Values from experiment

formula, source, unit cell
"KCdAu3C6N6 (P312, 300 K)", lab-measured, "a = 6.864 Å, c = 8.214 Å, 19.72 Å³ per atom"
"NpPd3 (Pm-3m, powder)", lab-measured, a = 4.069 Å
MoS2 (P63/mmc), lab-measured, "a = 3.169 Å, c = 12.324 Å, 17.86 Å³ per atom"
"C2H9N11O8 (C2/c, 295 K)", lab-measured, "a = 11.892 Å, b = 8.131 Å, c = 13.038 Å"
"K2Hg3Ge2S8 (Aea2, 293 K)", lab-measured, "a = 19.082 Å, b = 9.551 Å, c = 8.287 Å, 25.17 Å³ per atom"
"Si4MoPt3 (Pnma, 297 K)", lab-measured, "a = 5.512 Å, b = 3.495 Å, c = 24.308 Å, 14.63 Å³ per atom"
"C10H9CuIN (P-1, 298 K)", lab-measured, 11.10 Å³ per atom
"Tm2Be2GeO7 (P-421m, powder, 295 K)", lab-measured, c = 4.754 Å
AgHgSBr (Pmma), lab-measured, "a = 9.648 Å, b = 4.661 Å, c = 9.426 Å"
CsTi2Cl7 (P2/c), lab-measured, 26.16 Å³ per atom
Fe63Ni32Co5 (Fm-3m), lab-measured, a = 3.606 Å
YCuNi4 (P6/mmm), lab-measured, "a = 4.899 Å, c = 3.979 Å"
Fe5Si0.85Ge0.15B2 (I4/mcm), lab-measured, "a = 5.558 Å, c = 10.354 Å"
YRh2 (Fd-3m), lab-measured, "a = 7.498 Å, 17.56 Å³ per atom"
"PrH3(CO2)3 (R3m, 296 K)", lab-measured, "a = 10.634 Å, c = 4.081 Å"
Na2UP2O9 (Pna21), lab-measured, "a = 13.259 Å, b = 8.127 Å, c = 6.973 Å, 13.42 Å³ per atom"
"Yb2Ge2O7 (Fd-3m, cubic pyrochlore, 300 K)", lab-measured, a = 9.83 Å
HoH3 (P-3c1), lab-measured, "a = 6.308 Å, c = 6.56 Å, 9.42 Å³ per atom"
SnBi0.4Sb1.6Te4 (R-3m), lab-measured, "a = 4.315 Å, c = 41.562 Å"
"Sr5Si1.25Sn1.75 (I4/mcm, 293 K)", lab-measured, "a = 8.372 Å, c = 16.073 Å"
"HfAlPd2 (Fm-3m, powder, 295 K)", lab-measured, a = 6.367 Å
"PtSe2 (P-3m1, 1T bulk)", lab-measured, a = 3.727 Å
SmCoSe2ClO6 (P-1), lab-measured, 15.36 Å³ per atom
"Li2TiS3 (Fm-3m, powder, cation-disordered rocksalt)", lab-measured, a = 5.083 Å
"H8OsC6N4Cl4 (P-1, 100 K)", lab-measured, 12.45 Å³ per atom
Fe0.5Rh0.5Si (P213), lab-measured, a = 4.61 Å
Rb3Zr2P5S18 (Cc), lab-measured, 27.28 Å³ per atom
MgSn4Ru (I4/mcm), lab-measured, "a = 6.747 Å, c = 11.181 Å, 21.21 Å³ per atom"
ErCoSn (Pnma), lab-measured, "a = 7.102 Å, b = 4.496 Å, c = 7.446 Å, 19.81 Å³ per atom"
"V4CoH4C4N2O10 (Cmcm, 163 K)", lab-measured, "a = 14.307 Å, b = 6.997 Å, c = 11.451 Å, 11.46 Å³ per atom"
"RhTe6Br3 (R-3c, 293 K)", lab-measured, a = 14.619 Å
GdCo3B2 (P6/mmm), lab-measured, "a = 5.074 Å, c = 3.039 Å, 11.29 Å³ per atom"